Manganese selenophosphate is a semiconductor with an energy gap of 2.27 eV.

Ag2SnSe3 exhibits an energy gap of approximately 0.81 eV.

What is the energy gap of zirconium triselenide? It is 1.1 eV.

Niobium diselenide (NbSe2) is a metal, with no energy gap.

For neodymium(III) selenide, the energy gap is 1.6 eV.

Li2ZnSnSe4 is characterized by an energy gap of around 2.0 eV.

Pb0.83Sn0.17Se and Al0.66In1.34Se3 have energy gaps of 0.11 and 2.2 eV, respectively.

For tungsten(IV) selenide, the energy gap is 1.2 eV.

What is the energy gap of SeTh? It has none, as it is a metal.